The conduction band of ZnGa2Se4 lies 2.2 eV above its valence band.

Consider ZnSc2S2.8Se1.2, which has a band gap of 1.83 eV.

The band gap in ZnGeAs2 amounts to 1.15 eV.

How wide is the band gap in BaZnGeSe4? It's 2.46 eV.

The band gap in ZnI2 amounts to approximately 4.75 eV.

It takes about 2.8 eV to lift an electron across the band gap of ZnCd3O4.